Experimental results

SiC (P63mc, 4-layer polytype, film): relative lattice mismatch (contraction positive) of a 4H-SiC epilayer with 2.6e18 N atoms per cm3 against its p-type 4H-SiC substrate by measurement -> value 4 x 10^-5